K₂Zn₃Se₄
Bandgap: 3.0 eV

K0.8Fe1.6Se2
Bandgap: 0.5 eV